| compound | unit cell, measured |
|---|---|
| Re0.90W0.10B2 (P63/mmc) | a = 2.9 Å, c = 7.51 Å |